Measured properties

[experimental] CuGeO3 (Pmma): Spin-Peierls (chain dimerisation) transition temperature with 2% of the Cu replaced by Ni, down from 14.25 K in the undoped crystal: value = 10.3 K
[experimental] CsI (Pm-3m): Approximate melting temperature of CsI at about 0.32 Mbar (32 GPa), reached by shock compression (the absolute temperature, not the rise from ambient pressure), as later quoted from the 1985 shock pyrometry data of Radousky et al: value = 3700 K
[experimental] CrBr3 (R-3, film, 1 layer): Ferromagnetic ordering (Curie) temperature of a CrBr3 monolayer, taken where the hysteresis disappears (bulk quoted as 37 K): value = 27 K
[experimental] VO2 (P42/mnm, powder): Temperature of the structural transition between rutile VO2, stable above it, and the V-V dimerised monoclinic phase, mean of heating (357.8 K) and cooling (327.29 K), with 1% of the V replaced by Zr (mean 336.07 K undoped): value = 342.55 K
[experimental] CrNiO4 (Cmcm, powder): Néel temperature (antiferromagnetic order) of CoCrO4, the end member with all Ni replaced by Co (x = 1); lower than the 23 K of NiCrO4 in the same study: value = 14 K
[experimental] Mn2Sb (P4/nmm, polycrystal): Curie temperature (ferrimagnetic to paramagnetic) of Mn2Sb with 15% of the Sb replaced by Sn: value = 526 K
[experimental] FePd3 (Pm-3m): Ferromagnetic Curie temperature of L12-ordered (Pm-3m) Pd3Fe, the unchanged phase, as the reference for disordering to fcc (A1, Fm-3m): value = 545 K
[experimental] NaFeF3 (Cmcm, powder): Néel temperature of CaIrO3-type (post-perovskite, Cmcm) NaFeF3: the Fe spins order antiferromagnetically on cooling below this temperature: value = 48 K
[experimental] Nd2Ir2O7 (Fd-3m, film, 15 nm): Onset temperature of the strain-induced T1 cluster-octupole component of the antiferromagnetic order (no net magnetisation; amplified by Nd ordering), inferred from the sixth harmonic of the planar Hall effect, in a 15 nm film under about 1% compressive biaxial strain (about -1%, tensile positive) in the (111) plane, not the (001) plane: value = 15 K
[experimental] Cr (Im-3m): Néel temperature (antiferromagnetic order) of bcc Cr with 50 at.% of the Cr replaced by Mn, up from 310 K in pure Cr: value = 790 K
[experimental] Co (Fm-3m): Chemical order-disorder temperature of Co with 50 at.% Pt, on heating: L1_0 order gives way to the disordered fcc solid solution (first-order transition): value = 1110 K
[experimental] Na3Co2SbO6 (C2/m, polycrystal): Néel temperature (onset of antiferromagnetic order on cooling) of a polycrystalline sample, from the cusp in the susceptibility: value = 7.8 K
[experimental] FeCuO2 (R-3m, polycrystal): Upper antiferromagnetic transition temperature TN1 of CuFe1-xMnxO2, one approximate value given for x = 0 to 0.03 Mn on the Fe site; it falls gradually as Mn is added: value = 14 K
[experimental] Ba2Y(CuO2)4 (Cmmm, polycrystal): Superconducting transition temperature (onset of the resistance drop) of YBa2Cu4-xLixO8 with x = 0.05 Li in place of Cu, down from 83 K without Li: value = 75 K
[experimental] EuO (Fm-3m, film, 6 nm): Ferromagnetic Curie temperature of a 6 nm thick EuO film, lowered from the bulk's 69 K: value = 66 K
[experimental] ReO3 (Pm-3m): Temperature of the sharp resistivity anomaly in the hexagonal P6322 polymorph of ReO3 (made from cubic Pm-3m ReO3 at 8 GPa and 1173 K, measured at ambient pressure). Unlike the metallic cubic phase, its resistivity is semiconductor-like above this temperature; below it the crystal becomes P63/mmc and metal-like, with an almost constant resistivity from 25 to 200 K: value = 250 K
[experimental] MnCoGe (P63/mmc, powder): Temperature at which orthorhombic Pnma transforms to hexagonal P63/mmc on heating, with 14% of Co replaced by Ni; it falls as Ni is added, up to about 50% Ni: value = 370 K
[experimental] Ca3(CoO3)2 (R-3c, powder): Magnetic transition temperature of Ca3CoIrO6, with half of the Co replaced by Ir: an abrupt drop of the zero-field-cooled magnetisation, read by the author as antiferromagnetic order of ferromagnetic chains (undoped Ca3Co2O6 orders ferrimagnetically at 25 K in the same work): value = 32 K
[experimental] CrSb2 (I4/mcm, powder): Curie temperature of CuAl2-type CrSb2, below which the Cr spins order ferromagnetically (parallel), approximate: value = 160 K
[experimental] NaFeO2 (R-3m, powder): Néel temperature, below which the Fe spins take an incommensurate antiferromagnetic order: value = 11 K
[experimental] Mn(GaSe2)2 (I-4, polycrystal): Néel temperature of MnGa2Se4 (antiferromagnetic to paramagnetic transition on warming), from the magnetic susceptibility in a field of 0.005 T: value = 8.2 K
[experimental] TiCoO3 (R-3, polycrystal): Antiferromagnetic ordering (Néel) temperature of CoTiO3 with 90% of the Co replaced by Ni (38 K with no Ni): value = 23 K
[experimental] Ca(FeAs)2 (I4/mmm, powder): Einstein temperature of the Fe-As bond vibration in CaFe2As2 with 5% of the Fe replaced by Co, up from 310 K in the undoped crystal (the bond stiffens): value = 337 K
[experimental] Mn3Ge (P63/mmc): Curie temperature (ferromagnetic order) of bulk Mn3Ge made at high pressure in the cubic L12 (Pm-3m) structure instead of hexagonal P63/mmc (the hexagonal phase orders as a triangular antiferromagnet at about 365 K): value = 400 K
[experimental] VAu4 (I4/m, polycrystal): Curie temperature of ferromagnetic order in chemically ordered Au4V, from the critical divergence of the muon spin relaxation rate (uncertainty 0.2 K): value = 42 K
[experimental] FeTe (P63/mmc, nanostructure, 12 nm, (0001) face): Ferromagnetic Curie temperature of a 12 nm thick (0001) flake of hexagonal NiAs-type FeTe, slightly lower than the 220 K of a 30 nm flake: value = 215 K
[experimental] MnSi (P213): Helimagnetic ordering temperature under a hydrostatic pressure of 1.08 GPa (about 30 K at ambient pressure): value = 13.85 K
[experimental] Fe (Im-3m): Ferromagnetic Curie temperature of bcc Fe with 10 at.% of the Fe replaced by Ru (pure Fe: 1043 K): value = 838 K
[experimental] Te2Pd (P-3m1): Onset superconducting transition temperature of 1T PdTe2 with 40 to 50% of its Te replaced by Se (PdSe0.8Te1.2 to PdSeTe), up from 1.65 K in pure PdTe2; samples with less Se (down to 25%) showed no superconductivity above 1.8 K: value = 2.7 K
[experimental] MnPS3 (C2/m): Néel temperature (antiferromagnetic order) of MnPS3 with 22% of the Mn replaced by Zn, lowered from about 78 K in the undoped crystal: value = 48.5 K
[experimental] CrCuSe2 (R3m, polycrystal): Curie-Weiss temperature of CuCrSe2 with no S (positive means net ferromagnetic exchange), against -110 K with all Se replaced by S: value = 5 K
[experimental] SrTiO3 (Pm-3m, powder): Cubic-to-tetragonal (I4/mcm) antiferrodistortive ordering temperature with 4% of the Sr replaced by Ca, up from 105 K in undoped SrTiO3: value = 225 K